Experimental results

Experiments find that Ca3Cr2(SiO4)3 (Ia-3d, 298.15 K) has a standard entropy of 321 J/(mol K).

Experiments find that FeSe2 (Pnnm, 298.15 K) has a standard entropy of 87 J/(mol K).

Experiments find that AgCN (R3m, 298.15 K) has a standard entropy of 107 J/(mol K).

Experiments find that SiC (F-43m, 298.15 K) has a standard entropy of 17 J/(mol K).